| Crystal | Eg (eV) |
|---|---|
| Ir2Th | 0 |
| EuIr4In2Ge4 | 0.26 |
| Ba8Al2IrO14 | 0.7 |
| Ir3Th | 0 |
| CuIr2S4 | 0.15 |
| HfIrSi | 0 |
| B2Ir3La | 0 |
| IrCr3 | 0 |
| iridium triiodide (IrI3) | 1.49 |
| CeIrGe3 | 0 |